Values from experiment

Ba(MnBi)2 (I4/mmm, powder, 295 K): Pressure at which K-doped BaMn2Bi2 (Ba0.61K0.39Mn2Bi2, 39% of Ba replaced by K) transforms on compression at room temperature from the tetragonal I4/mmm phase to an orthorhombic Fmmm phase | experimental | value 19.8 GPa
BaFeO3 (Pm-3m, powder): Approximate pressure at which the gap of cubic BaFeO3 closes on compression: semiconducting below it, a ferromagnetic metal above it | experimental | value 30 GPa
Te2Mo (P21/m, 135 K): Approximate hydrostatic pressure at which monoclinic 1T'-MoTe2 forms from the low-temperature orthorhombic Td phase at 135 K, on increasing pressure (pressure stabilises the monoclinic phase) | experimental | value 0.8 GPa
SiO2 (P3221): Elastic constant C11 of SiO2 in the alpha-cristobalite (P41212) structure instead of quartz (P3221), at room temperature; the value itself, not a difference | experimental | value 59.4 GPa
Lu2S3 (R-3c): Applied pressure (compression in a high-pressure experiment, not uniaxial stress) above which corundum-type Lu2S3 transforms reversibly to the cubic Th3P4 structure | experimental | value 5 GPa
BaF2 (Fm-3m, powder): Bulk modulus of BaF2 after the change from fluorite to the hexagonal P63/mmc (Ni2In-type) phase, extrapolated to zero pressure (the phase's own value, not a difference; the source lists 56.9 GPa for fluorite BaF2) | experimental | value 67 GPa
Te2Mo (P21/m): Zero-pressure bulk modulus B0 = -V dP/dV of monoclinic 1T'-MoTe2, from a fourth-order Birch-Murnaghan fit of cell volume against pressure up to 8.4 GPa (uncertainty 2 GPa, with B' = 15) | experimental | value 24 GPa
BiNi0.5Ti0.5O3 (Pna21, powder, orthorhombic perovskite): first isostructural transition (Bi shift) | experimental | value 2 GPa